Laboratory data

[measured] NaLiSiB3HO8 (P21/c, 298 K): unit cell = 9.90 Å³ per atom
[measured] C5H10N3Cl (P21/c, 150 K): unit cell = 9.56 Å³ per atom
[measured] MoTe0.82Se1.18 (P63/mmc, 100 K): unit cell = a = 3.392 Å, c = 13.61 Å
[measured] Hg4ZnGa2Te8 (F-43m): unit cell = a = 12.368 Å